The gap of Ce₄Sb₃ is 0 eV, as it is metallic. What is the gap of CeIrSn? It has none, as it is a metal. CeIr₅ has a gap of 0 eV. It is a metal. The gap of CeZn₃P₃ is 0.37 eV. CeInPt₄ is metallic, so its gap is 0 eV. CaCe₂S₄ is a semiconductor with a gap of about 2.15 eV. Consider BaCeCuS₃, which has a gap of 1.8 eV. CeSi is a metal ($E_g$ = 0 eV). CeCu₂Si₂ is metallic, so its gap is 0 eV. The gap of CePd₂In is 0 eV, as it is metallic.